CeCoIn5 is a metallic conductor, and has no band gap.

CoBi is a metallic conductor, and has no band gap.

The band gap of Co is 0 eV, as it is metallic.

For Bi12O15Cl6, the band gap is approximately 2.54 eV.